Take the gap of KP₁₅ to be 1.8 eV.

CoP₂ possesses a gap of 0.34 eV.

For FePS, the gap is 0.25 eV.

LaIrP is a metal, with no gap.

It takes 2.21 eV to lift an electron across the gap of ZnP₂ (P41212).

CeOs₄P₁₂ is known to have a gap of 0.3 eV.